How wide is the band gap in neodymium chromite (NdCrO3)? It's around 3.1 eV. What is the band gap of trichromium silicide (Cr3Si)? It has none, as it is a metal. For chromic anhydride (CrO3), the band gap is about 2.0 eV. It takes about 1.2 eV to lift an electron across the band gap of chromium(III) iodide. Cr3B4 has no band gap: it is a metal. Chromium trichloride has a 3.0 eV band gap. For mercury chromium sulfide, $E_g$ = 1.4 eV. The band gap in chromium antimony triselenide amounts to 0.7 eV. The band gap in YCrB4 amounts to 0.2 eV. Cr2B5 is metallic, so its band gap is 0 eV.